How wide is the gap in Li2TiTeO6? It's around 3.67 eV. What is the gap of Li2BaGeSe4? It is about 2.4 eV.